Some typical values of the energy gap are 3.71 eV for LiNb₃O₈, 3.6 eV for LiAlSe₂, 5.1 eV for LiNiPO₄, 2.2 eV for Li₂CdSnSe₄, 7.6 eV for LiBr and 3.41 eV for NaLiZnS₂.